The accepted value for the bandgap of Ge0.914Sn0.086 is 0.59 eV. YbCuGe is a metal (E_g = 0 eV).